Experimental results

| formula | value [cm-1/GPa], lab-measured |
|---|---|
| P (Cmce, few layer, 2 layers, black phosphorus structure, bilayer, 300 K): B2g (in-plane, zigzag), initial linear slope up to 5 GPa | 0.5 |
| Zn0.84Fe0.16Se (F-43m, zinc-blende (B3), 298 K): LO, linear coefficient at zero pressure | 3.37 |
| SiO2 (P3121): Initial (zero-pressure) slope of the frequency of the 128 cm-1 E Raman mode of alpha-quartz with hydrostatic pressure, at room temperature; positive means the mode stiffens on compression | 7.9 |
| SiC (P63mc, 4H polytype): E2(TO) shift per biaxial stress | -3.1 |
| Sb2S3 (Pnma, powder, 295 K): Linear coefficient, at zero pressure, of the 60.3 cm-1 Raman mode's frequency (tentatively B1g) under hydrostatic pressure (not uniaxial stress); positive means stiffening on compression | 2.6 |
| Sb2S3 (Pnma, powder, 300 K): Slope of the frequency of the highest Raman mode seen (307 cm-1, Sb-S stretching) under hydrostatic pressure (not uniaxial stress) up to 7 GPa; negative means softening on compression | -0.8 |
| InAs (P63mc, nanostructure): Linear rise of the zone-centre LO phonon frequency (239.5 cm-1 at zero pressure) of wurtzite InAs per GPa of hydrostatic pressure, up to about 11 GPa; positive means stiffening under compression | 3.23 |
| GeO2 (P3221, powder): Pressure slope of the frequency of the 212 cm-1 Raman mode of quartz-type GeO2 (positive = stiffens under compression) | 5 |
| C10H8 (P21/c, 295 K): Pressure coefficient dν/dP of the intramolecular Raman mode at 1575.8 cm-1 (ambient); positive = stiffens under hydrostatic pressure | 3.3 |
| SiC (F-43m, 3-layer polytype): Rise of the zone-centre TO phonon frequency of bulk 3C-SiC per GPa of hydrostatic pressure, evaluated at zero pressure (positive = stiffens on compression; 797.7 cm-1 at ambient pressure) | 3.88 |
| VO2 (P21/c, monoclinic M1, 300 K): Ag(4) at 310 cm-1, below 13.9 GPa | 0.13 |
| Al2O3 (R-3c, powder): Pressure slope of the highest Raman mode of corundum, Eg at 750.6 cm-1; positive means the frequency rises under compression (medium hydrostatic below 10 GPa) | 4.218 |
| EuCrO3 (Pnma, powder, orthorhombic perovskite, 300 K): Ag(7) R-O vibration mode | 0.48 |
| Cd(GaS2)2 (I-4, 295 K): Zero-pressure slope with hydrostatic pressure of the A-symmetry breathing Raman mode at 217 cm-1 (S atoms around the vacancy), linear term of a quadratic fit; positive means stiffening on compression | 7 |
| CdCr2O4 (Fd-3m, 295 K): pressure coefficient of the highest infrared-active TO phonon | 5.41 |
| YVO4 (I41/amd): Pressure coefficient dω/dP of the A1g Raman mode at 378.4 cm-1 in zircon-type YVO4 under hydrostatic pressure (positive: stiffens on compression) | 2.34 |
| C2H6O6 (P21/c, powder): Pressure slope dν/dP of the infrared mode at 1255 cm-1 (in-plane acid O-H bending coupled to C-O stretching) in α-oxalic acid dihydrate, from ambient pressure to 2 GPa (phase I); positive means stiffening under compression | 15.4 |
| CuFeO2 (R-3m, rhombohedral delafossite): Eg, linear term of quadratic fit in phase I | 2.9 |
| InN (P63mc, film, 295 K): Linear hydrostatic pressure coefficient dω/dP of the A1(TO) mode (449 cm-1 at zero pressure) of wurtzite InN at room temperature; positive means the mode stiffens under compression | 5.3 |
| C10H8 (P21/c, 295 K): Pressure coefficient dν/dP of the intermolecular Raman mode at 107 cm-1 (ambient); positive = stiffens under hydrostatic pressure; the shift becomes sublinear at higher pressure | 38 |
| Bi2Se3 (R-3m, rhombohedral tetradymite, 300 K): A1g(2), from ambient pressure | 2.92 |
| Cd(GaS2)2 (I-4, 295 K): Zero-pressure slope with hydrostatic pressure of the highest longitudinal optical mode, B(LO) at 392 cm-1, linear term of a quadratic fit; positive means stiffening on compression | 5.2 |
| Li0.9Mg0.05NbO3 (R3c, doped, ferroelectric): A1(TO1), uniaxial compression along z, X(ZZ)X geometry; negative = softening under compression | -2.47 |
| MgGeO3 (R-3, powder): Linear pressure slope of the highest Raman mode of ilmenite-type MgGeO3, the Ag Ge-O stretch at 719 cm-1, at room temperature in runs up to 22.4 GPa (positive: frequency rises with pressure) | 3.909 |
| Sb2Te3 (R-3m): Pressure coefficient dω/dP of the upper Eg Raman mode (110.9 cm-1) under hydrostatic pressure, linear fit from ambient pressure to about 3.5 GPa at room temperature; positive means the mode stiffens | 3.6 |
| GaN (P63mc): Hydrostatic pressure coefficient of the zone-centre A1(TO) phonon frequency of wurtzite GaN (positive: stiffens under compression) | 3.9 |
| SbI3 (R-3): Pressure slope dω/dP of the Tz Raman mode of SbI3 (42.4 cm-1) on hydrostatic compression from 1.1 to 2.4 GPa; negative means the mode softens as pressure rises | -0.84 |
| LiNbO3 (R3c, ferroelectric): E(TO2), uniaxial compression along x, Z(YY)Z geometry; positive = hardening under compression | 1.68 |
| AlN (P63mc, wurtzite, 300 K): E1(LO) linear coefficient, run 2 (methanol-ethanol medium) | 3.6 |
| CdAl2S4 (I-4, 295 K): Linear pressure coefficient dω/dP at zero pressure (quadratic fit, uncertainty 0.8) of the B Raman mode at 408.6 cm-1, seen from 3.3 GPa upward; positive means it stiffens under hydrostatic compression | 1.5 |
| Bi2TeSe2 (R-3m): pressure coefficient of the in-plane Eg(2) Raman mode (110 cm-1 at ambient pressure) in the R-3m phase above about 6 GPa; positive means stiffening under compression | 1.39 |
| NaFe2As2 (I4/mmm, ThCr2Si2-type tetragonal, 300 K): B1g, T phase | 17 |